YbGa₅Co is a metallic conductor, and has no gap.

Co(SiP)₃'s gap is approximately 1.46 eV.

It takes around 1.7 eV to lift an electron across the gap of BiCoO₃.

Co₂Nb is a metal, with no gap.